Laboratory data

When UGa2 (P6/mmm, 298.15 K) is measured, the formation enthalpy is -121.2 kJ/mol. When GeBi4Te7 (P-3m1) is measured, the formation enthalpy is -191 kJ/mol. Researchers measured K2ReBr6 (Fm-3m) and found that its formation enthalpy is -1036 kJ/mol. Researchers measured Ca0.9516Mg0.0583Fe0.8068Mn0.1366Si2O6 (C2/c, 298.15 K) and found that its formation enthalpy is -2849 kJ/mol. When Ti2Cu (I4/mmm) is measured, the formation enthalpy is -24.6 kJ/mol. When Pb2Au (I4/mcm, at 298 K, by solution calorimetry in liquid lead) is measured, the formation enthalpy is -9.61 kJ/mol. Researchers measured Pr13Cd58 (P63/mmc, powder, 298 K) and found that its formation enthalpy is -2499 kJ/mol. Researchers measured NaNpCO5 (Pmn21, 298.15 K) and found that its formation enthalpy is -1886 kJ/mol.